YbS is a semiconductor with a band gap of approximately 1.0 eV. Another example is Sn₃Se₅S, with a band gap of 1.41 eV. The valence and conduction bands of S are separated by 2.6 eV. For NaYbS₂, $E_g$ = 2.7 eV. LaOBiS₂ is a semiconductor whose band gap is 1.0 eV. BaCdGeS₄ exhibits a band gap of about 2.58 eV.